Reported measurements

Ni0.9Cr0.1WO4 (P2/c, nanostructure, UV-Vis-NIR absorbance) by measurement -> smallest direct gap 2.8 eV